Bi2O2(BO2(OH))
Band gap: 2.85 eV

Cr3B4
Band gap: 0 eV

BMo2
Band gap: 0 eV

B6Si
Band gap: 0.5 eV

BaB2O4
Band gap: 6.2 eV

La2CaB10O19
Band gap: 8.3 eV